Laboratory data

formula, source, value [eV per unit Al fraction]
"InAs (F-43m): Slope of the direct band gap of In(1-x)Al(x)As with Al fraction x at room temperature, for x from 0.45 to 0.54; positive means the gap widens as Al replaces In", experimental, 2.29
"AlAs (F-43m, film, 4.2 K): Slope of the valence-band offset of AlxGa1-xAs below GaAs against the Al fraction x, linear from x = 0 to 1 at 4.2 K; positive means that the valence-band top falls with Al, so replacing Al in AlAs by Ga raises it by this much per unit Ga fraction (a band-edge shift, not the change in the gap)", experimental, 0.57